| Compound | Band-gap energy (eV) |
|---|---|
| Tl4SiSe4 | 1.7 |
| InTl | 0 |
| CdTl2SnSe4 | 1.39 |
| Tl3AsS4 | 1.8 |
| Tl2Hg3Te4 | 0.9 |
| Tm2S3 | 2.43 |
| Pd2SnTm | 0 |
| Tm2Fe3Si5 | 0 |
| Tm | 0 |
| Tm(IO3)3 | 4.1 |